For CuLa3GeS7, the band gap is around 2.57 eV. The accepted value for the band gap of La2TiZnO6 is 3.9 eV.